NpAl2
Band gap: 0 eV

Sn(IO3)4
Band gap: 3.96 eV